For SrO, E_g = 5.8 eV. For SrPt3P, the band gap is zero. SrGe3 is metallic, so its band gap is 0 eV. Sr1.3Pb0.7GeSe4 has a 1.65 eV band gap. Sr2CeIrO6 is known to have a band gap of 0.3 eV. Sr2F2Bi0.667S2 is a semiconductor with a band gap of 1.85 eV.